$E_g$(Ga2.5As1.5Se1.5) = 1.6 eV.

The accepted value for the bandgap of AgAsS2 is 2.08 eV.

AgCdAsS3 possesses a bandgap of about 2.2 eV.

Silver orthoarsenate (Ag3AsO4) possesses a bandgap of around 1.55 eV.